Table 6. Gap of some solids
Material	E_g (eV)
GeLaPt	0
Sr0.93La0.07TiO3	3.15